UPb3 is a metal ($E_g$ = 0 eV).

Pb0.88Ge0.12Se and Pb7Sb8S19 have energy gaps of 0.28 and 1.4 eV, respectively.

InPb is metallic, so its energy gap is 0 eV.

PbBi4Te7 is known to have an energy gap of around 0.2 eV.

PbBr2 possesses an energy gap of about 4.23 eV.

Another example is RbPb2Cl2Br3, with an energy gap of around 3.62 eV.

For Pb2GeSe4, the energy gap is 1.42 eV.

PbO2 is known to have an energy gap of around 1.7 eV.

Pb2Pd has an energy gap of 0 eV. It is a metal.